Experiment gives MgFe2O4 (Fd-3m) a shear modulus of 80.1 GPa. Experiment gives Ni3Sn4 (C2/m, 293 K) a shear modulus of 50 GPa. Experiments find that Ti3SiC2 (P63/mmc) has a shear modulus of 143.8 GPa. Experiment gives ZnS (P63mc) a shear modulus of 33.3 GPa. Experiments find that Mg3Sb2 (P-3m1) has a shear modulus of 15.7 GPa. Experiment gives Fe0.686Mn0.314 (Fm-3m) a shear modulus of 70.7 GPa. Experiment gives Y0.98Ca0.02CrO3 (Pnma, 295 K) a shear modulus of 105.9 GPa. Experiments find that Ti0.885Cr0.112O0.0018 (Im-3m, 295 K) has a shear modulus of 40 GPa.